Ba0.6Sr0.4TiO3
Band gap: 3.1 eV

BaMg3SiN4
Band gap: 4.0 eV

BaAu2S2
Band gap: 2.49 eV

LiBaF3
Band gap: 9.8 eV